Measured properties

formula, source, value [cm-1/GPa]
"Ni(HO)2 (P-3m1, powder): Slope with pressure, dω/dP, of the Raman-active A1g symmetric O–H stretching mode of β-Ni(OH)2, from a linear fit to diamond-anvil-cell data (compression on all sides, not biaxial strain); negative means the mode softens under compression; uncertainty ±2.44", experimental, -6.29
"Sb2S3 (Pnma, powder, orthorhombic Pnma, 300 K): Ag(4), linear coefficient below 5 GPa", experimental, -0.9
"CaZnF4 (I41/a, scheelite): Bg 276 cm-1, slope over 0-1.5 GPa", experimental, 6.67